Ag₂SeO₃ (Eg = 3.72 eV) is a wide-gap material.

The gap in Ba₂In₂O₅ amounts to 2.94 eV.

ZnO has a wider gap (3.35 eV) than CdTiO₃ (2.8 eV).